Cs₄MnSb₂Cl₁₂ is known to have a forbidden gap of about 2.98 eV.

$E_g$(Cs₂NaBiCl₆) = 3.42 eV.

Ce₃Cl(SiS₄)₂ is a semiconductor. Its forbidden gap is about 2.77 eV.

How wide is the forbidden gap in LiCl? It's about 9.4 eV.

Take the forbidden gap of KClO₃ to be about 8.0 eV.

It takes 2.87 eV to lift an electron across the forbidden gap of C₅H₆ClN₃O₂.

The conduction band of Cs₃Bi₂I₆Cl₃ lies approximately 2.07 eV above its valence band.

Cs₂NaInCl₆'s forbidden gap is 4.9 eV.

Going from CsSnBr₂Cl to CsSnCl2.7Br0.3, the forbidden gap rises from 2.1 eV to 2.71 eV.